E_g(TlPb2Br0.5I4.5) = 2.39 eV. TlHgCl₃ is known to have a bandgap of 2.74 eV.